The conduction band of Si0.046Ge0.945Sn0.009 lies 0.7 eV above its valence band.

With a forbidden gap of about 1.08 eV, Ru2Si3 (orthorhombic) is a semiconductor.

Consider Ba2Si5N8, which has a forbidden gap of 4.43 eV.

The accepted value for the forbidden gap of Mn15Si26 is approximately 0.7 eV.